Band gap
- C24H56BiI9N4: 1.58 eV
- Cs2SnI5.28Cl0.72: 1.38 eV
- Ti2InC: 0 eV
- Cu0.88Ag0.1InTe2: 0.96 eV